DyV2BiO8 is a semiconductor whose gap is 2.66 eV.

YPO4 exhibits a gap of approximately 8.1 eV.

E_g(CsLa2Ti2NbO10) = 3.85 eV.

For Lu2SiO5, E_g = 6.6 eV.

The gap in Lu0.5Dy0.5VO4 amounts to approximately 3.64 eV.

Mn4Ta2O9 is characterized by a gap of approximately 3.5 eV.